| compound | refractive index, lab-measured |
|---|---|
| Ca1.000Mg0.002Mn0.001Fe0.001Al0.004Ti0.001Si0.994O3 (P-1, at 589 nm, least principal value, 298 K) | 1.616 |
| Ca2SiO4 (Pnma, powder, at 589 nm, greatest principal value) | 1.654 |
| Si (Fd-3m, at 5500 nm, 30 K) | 3.3945 |
| SrAl2(SiO4)2 (C2/c, at 589 nm, least principal value) | 1.5741 |
| CdP2 (P43212, at 632.8 nm, in the basal plane, 293 K) | 3.422 |
| Cu2HgI4 (I-42m, film, at 1064 nm) | 2.168 |
| Na6MgS4O16 (P21/c, at 589 nm, least principal value) | 1.486 |
| CaMnSiO4 (Pnma, at 589 nm, least principal value) | 1.686 |